Reported measurements

Measurements on C10H7NO4 (P-1, 296 K) yield a unit cell of 9.84 Å³ per atom.